For lithium gallium nitride (Li3GaN2), the bandgap is 4.15 eV. The accepted value for the bandgap of Li2BaGeSe4 is approximately 2.4 eV. Li3Ge3Se6 is a semiconductor whose bandgap is around 2.08 eV. Lithium peroxide is a semiconductor. Its bandgap is 3.0 eV. LiC12 is a metal, with no bandgap. The accepted value for the bandgap of lithium calcium aluminum fluoride (LiCaAlF6) is approximately 12.65 eV.